K2BaP2S6's band gap is 4.1 eV. For ScV0.1P0.9O4, E_g = 4.24 eV.